formula	unit cell (measured)
NiSb (P63/mmc)	a = 3.94 Å, c = 5.14 Å, 17.28 Å³ per atom
BaTiSi3O9 (P-6c2)	a = 6.6 Å, c = 9.74 Å, 13.12 Å³ per atom
Cs11Tl6Cl29 (C2/m)	32.17 Å³ per atom
Cs2TeBr6 (Fm-3m, 293 K)	a = 10.916 Å
SmPdSn (Pnma, polycrystal)	c = 7.929 Å
AlP3N3Cl9 (Pmn21, 100 K)	a = 11.997 Å, b = 11.711 Å, c = 10.777 Å, 23.66 Å³ per atom
C18H8N4O2 (P21/c, 296 K)	a = 3.893 Å
C6H4S4 (P-1, 298 K)	b = 12.906 Å, c = 8.145 Å
C8H7NO4S (P-1, 150 K)	10.22 Å³ per atom
Zr6RuTe2 (P-62m, polycrystal, 295 K)	a = 7.82 Å, c = 3.622 Å
RhSi (P213)	a = 4.686 Å
Nb10Ge7 (P63/mcm)	a = 7.783 Å, c = 5.39 Å
InH10C4SNO10 (P21/c, 293 K)	9.35 Å³ per atom
CaH12Cl2O6 (P321)	a = 7.876 Å, c = 3.954 Å, 10.12 Å³ per atom
CaMnGe (P4/nmm, powder, 300 K)	c = 7.23 Å
IrSn4 (P3121)	a = 6.791 Å, c = 8.575 Å